For UB₂C, the band gap is zero.

TaB has a band gap of 0 eV. It is a metal.

Consider Bi(BO₂)₃, which has a band gap of 4.55 eV.

Mo₅SiB₂ is a metallic conductor, and has no band gap.

Nb₃B₄ has a band gap of 0 eV. It is a metal.

The valence and conduction bands of CaB₆ are separated by about 1.0 eV.

YB₄ is a metal, with no band gap.

LaRh₃B is a metal (Eg = 0 eV).

KZn₂BO₃Cl₂ has a band gap of 6.39 eV.

RbZn₂BBr₂O₃ has a 5.79 eV band gap.